The conduction band of MgSn(OH)6 lies 4.09 eV above its valence band.

Another example is SnPbO3, with a band gap of 2.8 eV.

Cs2SnI3Br3 is characterized by a band gap of approximately 1.43 eV.

The conduction band of AlSnBO4 lies around 3.73 eV above its valence band.

Bi2Sn2O7 possesses a band gap of around 2.75 eV.

The conduction band of Ba4Ga4SnSe12 lies around 2.16 eV above its valence band.

Cu2ZnSnS0.92Se3.08 and BaZnSnS4 have band gaps of 1.19 and 3.25 eV, respectively.

UPd2Sn has a band gap of 0 eV. It is a metal.

Tl2Sn(AsS3)2's band gap is 1.68 eV.